Table 4. Forbidden gap of some solids
Material	E_g (eV)
Cu2.10Zn1.02Ge0.77Si0.20Se4	1.41
Fe2SiSe4	0.66
CeNiSi2	0
Al4SiC4	2.5
IrSiY	0
AgLaSiS4 (P21/c)	3.33